Table 3. Band-gap energy of some solids
Material	E_g (eV)
Zn3Ga2Te6	1.53
Pd5Te	0
Sr2Ni0.8Zn0.2TeO6	3.76
ZrTe5	0.07
LiGaTe2	2.31
CsZnDyTe3	2.12
CdTe	1.48
TlInTe2	0.86
YbTe	1.8
Cu0.88Ag0.1InTe2	0.96